CeInCu2 has no gap: it is a metal.

The gap of LiVCuO4 is 2.15 eV.

The gap of CsCu5Se3 is around 1.4 eV.

The gap of Cu(NCS)2 is around 1.3 eV.

How wide is the gap in Na3CuSnSe4? It's about 2.07 eV.

Cu3HoS3 is a semiconductor whose gap is about 1.65 eV.

Cu6Si6O18's gap is 3.52 eV.

For Cu1.96Zn0.99Ge0.28Si0.74Se4, $E_g$ = 1.86 eV.

Cu0.735Ga0.71Ge0.285S2 is known to have a gap of approximately 2.11 eV.

What is the gap of Cs3Cu2I5? It is around 3.8 eV.